| Material | E_g (eV) |
|---|---|
| NdMo₆Se₈ | 0 |
| Zn0.59Be0.41Se | 3.64 |
| Sn2SbS1.5Se0.5I3 | 1.55 |
| Ba₃Ta₂Se₉ | 1.6 |
| Nb₃Se₁₂I | 0.2 |
| thallium monoselenide (TlSe) | 0.74 |
| copper gallium diselenide | 1.68 |
| Cd₄GeSe₆ | 1.77 |
| Cs₂Ga₂Se₅ | 2.08 |
| Cs₆Sn₂Se₄(PSe₅)₂ | 2.09 |